| Material | E_g (eV) |
|---|---|
| copper magnesium tin sulfide | 1.6 |
| neodymium(III) sulfide | 2.65 |
| GeS0.39Se0.61 | 1.33 |
| RuS1.92 | 1.29 |